BiCuOS0.5Se0.5
Energy gap: 0.89 eV

SrTa2O6 (orthorhombic)
Energy gap: 4.4 eV

Ho4O4Se3
Energy gap: 1.34 eV

Nd4Se3O4
Energy gap: 1.87 eV